Values from experiment

| compound | value [% of S sites], measured |
|---|---|
| TiS3 (P21/m): Apparent solubility limit of Se in monoclinic TiS3: the largest share of S atoms replaced by Se in crystals grown by vapour transport (550 to 450 degC), reached whatever the Se share of the starting mixture between 20 and 80% | 8 |